{"formula": "ZnCO3 (R-3c, at 589 nm, along c)", "source": "lab-measured", "refractive index": 1.621}